Ni₃Se₄ is a metal, with no band gap.

NiMoO₄ (C2/m) exhibits a band gap of 2.2 eV.